SrFe₄As₁₂
Energy gap: 0 eV

InAs0.66P0.34
Energy gap: 0.7 eV

RbFe₂As₂
Energy gap: 0 eV

RbZn₄As₃
Energy gap: 0.58 eV

SrCsFe₄As₄
Energy gap: 0 eV

GaP0.8As0.2
Energy gap: 2.2 eV